Table 3. Band-gap energy of some solids
Material	E_g (eV)
Pb2TiOF(SeO3)2Cl	3.34
NdCuTeO	2.26
PbBi2O6	1.92
Ag2GeO3	1.8
BaZrO3	5.3
Ba3Sc0.5In1.5O5Cu2S2	2.09